BaZnSnSe₄
Gap: 1.88 eV

Sm₄Se₃O₄
Gap: 1.9 eV

BaGa₄Se₇
Gap: 2.64 eV

PdSSe
Gap: 0.65 eV

In₄Se₃
Gap: 0.65 eV

CuAuSe₄
Gap: 0.52 eV

PbTe0.5Se0.35S0.15
Gap: 0.33 eV

YbSe
Gap: 1.35 eV

Ag₆HgSiSe₆
Gap: 1.0 eV

CuGaSe0.75Te1.25
Gap: 1.44 eV